For molybdenum diarsenide, the gap is zero. For CaAs3, the gap is around 0.17 eV. How wide is the gap in boron arsenide (BAs)? It's approximately 1.82 eV. How wide is the gap in Ga0.6In0.4As? It's 0.9 eV.